Cu2PbSiS4 is a semiconductor. Its bandgap is approximately 1.69 eV.

YMg2Cu9 is a metal ($E_g$ = 0 eV).

Ag1.5Cu1.5PS4 possesses a bandgap of approximately 2.37 eV.

Cu2Lu has no bandgap: it is a metal.

The conduction band of Cu2Se lies around 1.2 eV above its valence band.

Cu3V2O8 possesses a bandgap of about 2.0 eV.

CuY3GeS7 is characterized by a bandgap of 2.12 eV.

Sr2Cu(ClO)2 has a 2.0 eV bandgap.

Cs3Bi1.2Sb0.8Br9's bandgap is about 2.47 eV.

CsAgTeS3 is a semiconductor. Its bandgap is 2.4 eV.